Measured properties

[experimental] GaAs (F-43m, give or take 29, from extrapolating the gap's dependence on temperature): zero-point shift of the gap = -57 meV
[experimental] ZnS (F-43m, from extrapolating the gap's dependence on temperature): zero-point shift of the gap = -78 meV
[experimental] AlN (P63mc, from extrapolating the gap's dependence on temperature): zero-point shift of the gap = -350 meV